In the laboratory, Ta (Im-3m, elastic) shows a Debye temperature of 261.9 K. In the laboratory, CeRh3B2 (P6/mmm, calorimetric) shows a Debye temperature of 432 K. According to lab measurements, LaFeAsO (P4/nmm, in the orthorhombic, antiferromagnetic phase, from the low-temperature heat capacity, on single crystals) has a Debye temperature of 320 K. According to lab measurements, Pb2Pd (I4/mcm, calorimetric) has a Debye temperature of 152 K. According to lab measurements, TeO2 (P41212, elastic, 303 K) has a Debye temperature of 231.9 K. In the laboratory, Co0.3Ni0.4Rh0.3Zr2 (I4/mcm, calorimetric) shows a Debye temperature of 237 K. According to lab measurements, Cr1.21Te2 (P-3, trigonal, calorimetric) has a Debye temperature of 193.6 K. According to lab measurements, Ti2AlC0.5N0.5 (P63/mmc, calorimetric) has a Debye temperature of 724 K. According to lab measurements, TeO2 (P41212, elastic) has a Debye temperature of 235 K. In the laboratory, Nb20.4Ru5.7Ge3.9 (P42/mnm, sigma phase (CrFe type), calorimetric) shows a Debye temperature of 412 K. According to lab measurements, NaNO2 (Imm2, calorimetric) has a Debye temperature of 302 K. According to lab measurements, Rh0.93Pd0.07 (Fm-3m, calorimetric) has a Debye temperature of 451.9 K. In the laboratory, TaTiNbN3 (Fm-3m, calorimetric) shows a Debye temperature of 673 K. In the laboratory, UN (Fm-3m, polycrystal, elastic) shows a Debye temperature of 373 K. In the laboratory, VNi2Al (Fm-3m, calorimetric) shows a Debye temperature of 358 K. In the laboratory, YbFe2Ge2 (I4/mmm, calorimetric) shows a Debye temperature of 253 K.